The band gap of MnGeN₂ is 2.5 eV.

The band gap of MnS₂ is about 2.0 eV.

The conduction band of MnZnTe₂ lies 2.0 eV above its valence band.

Consider MnGa₂S₄, which has a band gap of around 3.47 eV.

MnCu₂GeSe₄'s band gap is 1.48 eV.

It takes around 0.41 eV to lift an electron across the band gap of BaMn₂Sb₂.